Another example is Ag3SbS3, with a band gap of approximately 1.8 eV.

Consider Pb9Sb8S21, which has a band gap of 1.5 eV.

GaAs0.25Sb0.75 is a semiconductor whose band gap is about 0.68 eV.

Ca5Al2Sb6 is a semiconductor with a band gap of around 0.5 eV.

The band gap of TaSb2 is 0 eV, as it is metallic.

Sn3Sb2 is metallic, so its band gap is 0 eV.

ZnSnSb2 has a 0.4 eV band gap.

The valence and conduction bands of CoSb2 are separated by about 0.17 eV.

Ca2Sb2O7 is a wide-gap material whose band gap is 4.02 eV.

The valence and conduction bands of Sn2SbS2I3 are separated by approximately 1.5 eV.